The band gap of Co2Sc is 0 eV, as it is metallic.

TbCo9Si4 is a metallic conductor, and has no band gap.

How wide is the band gap in ZnFe4CoO8? It's 1.31 eV.

What is the band gap of CoB? It has none, as it is a metal.

The band gap in CoCl2 amounts to approximately 3.35 eV.

Co2MnGa has a band gap of 0 eV. It is a metal.